How wide is the band gap in Cs2Ga2S5? It's 2.91 eV. For SnS2, the band gap is about 2.2 eV. E_g(RbHfCuS3) = 1.7 eV. How wide is the band gap in K3Sm(AsS4)2? It's 2.2 eV. How wide is the band gap in Zn3In2S6? It's 2.81 eV. AgLaSiS4 (P21/c) has a band gap of 3.33 eV. Mo6S3Br6 has a band gap of 1.64 eV. ZnBaOS has a wider band gap (3.9 eV) than ZnGa6Pb5S15 (2.32 eV). What is the band gap of Hf3Co(CuS4)2? It is 0.22 eV.